SnO2 (P42/mnm, Hall, 295 K) was studied experimentally, and its electron mobility equals 240 cm²/(V s). As measured, HgTe0.5Se0.5 (F-43m, Hall, 293 K) is found to have an electron mobility of 12000 cm²/(V s). In3GaAs4 (F-43m, Hall, 300 K) was studied experimentally, and its electron mobility equals 4800 cm²/(V s). As measured, CdO (Fm-3m, polycrystal, 98.7% dense, 4.1e+19 carriers per cm³, Hall, 295 K) is found to have an electron mobility of 125 cm²/(V s). As measured, InN (P63mc, 1.5e+17 carriers per cm³, Hall, 295 K) is found to have an electron mobility of 3280 cm²/(V s). InAs0.08Sb0.92 (F-43m, 2.5e+16 carriers per cm³, Hall, 300 K) was studied experimentally, and its electron mobility equals 46000 cm²/(V s). As measured, BiTeI (P3m1, 1.9e+19 carriers per cm³, in the basal plane, Hall, 295 K) is found to have an electron mobility of 15 cm²/(V s). MoSe2 (P63/mmc, in the basal plane, Hall, 295 K) was studied experimentally, and its electron mobility equals 175 cm²/(V s). Sr2Ti0.95Nb0.05O4 (I4/mmm, 98% dense, 2.5e+20 carriers per cm³, Hall, 295 K) was studied experimentally, and its electron mobility equals 0.8 cm²/(V s). BaZrS3 (Pnma, film, 1.6e+20 carriers per cm³, Hall, 300 K) was studied experimentally, and its electron mobility equals 11 cm²/(V s). As measured, AgIn0.95Sn0.05O2 (R-3m, film, 2.7e+19 carriers per cm³, Hall, 295 K) is found to have an electron mobility of 0.47 cm²/(V s). TiS2 (P-3m1, 2.8e+20 carriers per cm³, in the basal plane, Hall, 300 K) was studied experimentally, and its electron mobility equals 15 cm²/(V s). Sb2Se3 (Pnma, 300 K) was studied experimentally, and its electron mobility equals 15 cm²/(V s). As measured, In0.91Ga0.09As (F-43m, Hall, 300 K) is found to have an electron mobility of 12000 cm²/(V s). As measured, ZrCo0.97Pd0.03Bi (F-43m, 98.6% dense, 4.8e+20 carriers per cm³, Hall, 295 K) is found to have an electron mobility of 9.9 cm²/(V s). As measured, Zn2SnO4 (Fd-3m, Hall, 295 K) is found to have an electron mobility of 26 cm²/(V s). C (Fd-3m, Hall, 295 K) was studied experimentally, and its electron mobility equals 1800 cm²/(V s).